Another example is Zr0.8Ti0.2S3, with a band gap of around 1.65 eV.

Take the band gap of Li2In2SiS6 to be around 3.61 eV.

LaS0.513Se0.487F's band gap is around 2.35 eV.

Thallium antimony disulfide is known to have a band gap of about 1.56 eV.

Pb3.0SBr2.6I1.5 has a band gap of 2.33 eV.

The band gap of Ti3S is 0 eV, as it is metallic.

The accepted value for the band gap of CuGaS1.5Se0.5 is approximately 2.29 eV.

Barium titanium trisulfide (BaTiS3) is a narrow-gap material with a band gap of about 0.3 eV.

How wide is the band gap in KBi3S5? It's 1.26 eV.

For SmSF, the band gap is 2.53 eV.